Chromium arsenide (CrAs) has no band gap: it is a metal.

The band gap of chromium monoantimonide is 0 eV, as it is metallic.

What is the band gap of chromium(II) telluride (CrTe)? It has none, as it is a metal.

CrPS4 (C2) has a band gap of 2.0 eV.